K₂ZnTe₂ is known to have a band gap of approximately 3.0 eV. CaZn₂N₂ has a 1.9 eV band gap. ZnCr₂Se₄ has a 1.28 eV band gap. What is the band gap of ZnAs₂? It is 0.92 eV. The band gap is 3.4 eV in ZnPS₃, against 3.04 eV in Cu₂ZnSiS₄.